For TmV₂BiO₈, Eg = 2.61 eV.

YV₂Al₂₀ has no band gap: it is a metal.

The conduction band of CaV₂O₄ lies 0.07 eV above its valence band.

Zirconium pyrovanadate's band gap is 2.05 eV.